The band gap is 2.2 eV for Al0.66In1.34Se3, 3.23 eV for Zn2InGaO5, 2.6 eV for In2O3(ZnO)3, 1.26 eV for CuInGeSe4, 2.12 eV for Nd4InSbS9, 0 eV for Ce3In, 1.48 eV for Ir6In32S21, 0.47 eV for In0.91Ga0.09As, 0.17 eV for InSb and 0 eV for La2Ni2In.